The bandgap is 0 eV for YGa5Co, 2.5 eV for MnGa2Se4, 0.9 eV for Ga0.6In0.4As and 1.08 eV for Ba2YGaTe5.